CsHgNCl2O3 (Eg = 3.1 eV) is a wide-gap material.

The conduction band of lutetium nitride (LuN) lies 1.6 eV above its valence band.